{"formula": "MnPS3 (C2/m): Approximate Mn content down to which antiferromagnetic order survives, with a falling Néel temperature, as Zn replaces Mn in MnPS3; crystals with less Mn (more than about 60% Zn) are paramagnetic", "source": "lab-measured", "value [% Mn on the metal sites]": 40}